RbCl exhibits a band gap of around 8.29 eV. RbSmGeSe₄ has a 2.2 eV band gap. Rb₄CuSb₂Cl₁₂'s band gap is 0.9 eV. The valence and conduction bands of Rb₇Sb₃Cl₁₆ are separated by 3.27 eV. Rb₂SnBr₃Cl₃ has a band gap of about 3.14 eV. Rb₃Ti₃P₅O₂₀ has a 3.54 eV band gap. With a band gap of 4.4 eV, Rb₂Ba(MoO₄)₂ is a wide-gap material. For RbOs₂O₆, the band gap is zero. What is the band gap of Rb₂Te? It is about 3.3 eV. Rb₂Hg₃Sn₂S₈ exhibits a band gap of about 2.4 eV.